Measured properties

Experiment gives Zn0.94Pb0.06Cr2Se4 (Fd-3m, doped, cubic spinel, 293 K) a unit cell of a = 10.49 Å.
Experiments find that MgPH13O9 (R3, 293 K) has a unit cell of a = 8.87 Å, c = 9.15 Å, 8.7 Å³ per atom.
Experiment gives BaIr2 (Fd-3m, powder, 293 K) a unit cell of a = 8.04 Å.
Experiment gives Cu2C3N3H5I2 (P-1, 293 K) a unit cell of 15.1 Å³ per atom.
Experiment gives Pr3InO (Pm-3m, 120 K) a unit cell of a = 4.98 Å, 24.7 Å³ per atom.
Experiment gives Co2ZrSn (Fm-3m) a unit cell of a = 6.25 Å.
Experiment gives CsCdF3 (Pm-3m, 295 K) a unit cell of a = 4.46 Å.
Experiments find that Cu7As6Se13 (R3) has a unit cell of a = 14.03 Å, c = 9.61 Å, 21.0 Å³ per atom.
Experiment gives La2Co2AlC (Immm) a unit cell of a = 4.18 Å, b = 6.12 Å, c = 9.09 Å.
Experiments find that YSn2 (Cmcm) has a unit cell of a = 4.4 Å, b = 16.32 Å, c = 4.3 Å.
Experiments find that Ti0.8Si0.2N (Fm-3m, film) has a unit cell of a = 4.18 Å.
Experiments find that RbTaWO6 (Fd-3m) has a unit cell of a = 10.34 Å.
Experiments find that Mn4Si7 (P-4c2, film) has a unit cell of a = 5.53 Å, c = 17.46 Å.
Experiment gives CaAgBi (P63mc, powder) a unit cell of a = 4.8 Å, c = 7.83 Å.
Experiments find that Na2SrGeS4 (R3c, 296 K) has a unit cell of a = 23.54 Å, c = 6.95 Å, 23.2 Å³ per atom.
Experiment gives CsK2Fe3P4ClO14 (P-1, 293 K) a unit cell of 14.9 Å³ per atom.
Experiments find that BaNi12B6 (R-3m) has a unit cell of c = 7.47 Å.
Experiments find that AlH3 (R-3c, powder) has a unit cell of a = 4.45 Å, c = 11.8 Å.
Experiment gives Cu2P2O7 (C2/c) a unit cell of 10.9 Å³ per atom.
Experiments find that H16PtC6N4Cl4O2 (P-1, 150 K) has a unit cell of 11.0 Å³ per atom.
Experiments find that LiFeCr4O8 (I-4m2, powder, tetragonal, 3.5 K) has a unit cell of a = 5.86 Å, c = 8.24 Å.
Experiment gives Sn0.975Mn0.025O2 (P42/mnm) a unit cell of a = 4.74 Å, c = 3.18 Å.
Experiment gives Y3Cu9(OH)19Br8 (R-3, Y-kapellasite type, rhombohedral, hexagonal setting, 300 K) a unit cell of a = 11.59 Å, c = 18.23 Å.
Experiment gives K3FeO2 (P41212, powder) a unit cell of a = 6.04 Å, c = 14.03 Å.